When K2HC3N3O3 (Cmcm, 150 K) is measured, the unit cell is a = 13.062 Å, b = 6.62 Å, c = 6.817 Å, 12.28 Å³ per atom.

Researchers measured Li4H3BrO3 (P21/m) and found that its unit cell is 12.19 Å³ per atom.

Researchers measured SnS (Pnma, film) and found that its unit cell is b = 3.975 Å.

When HoCoC2 (Amm2, polycrystal, 295 K) is measured, the unit cell is a = 3.516 Å, b = 4.509 Å, c = 6.026 Å.